PbVO3Cl is characterized by a band gap of 2.25 eV.

Going from Rb2CuCl2Br2 to NiCl2, the band gap rises from 1.88 eV to 4.7 eV.

SnCl2 has a 3.9 eV band gap.

For KPb2Cl5, $E_g$ = 4.79 eV.

The valence and conduction bands of NaBa4Ge3S10Cl are separated by around 3.49 eV.

The band gap of CsAgCl2 (4.17 eV) is narrower than that of KCl (8.5 eV).

The accepted value for the band gap of Gd2CCl2 is 0.39 eV.

Pb4SCl6 has a band gap of 2.5 eV.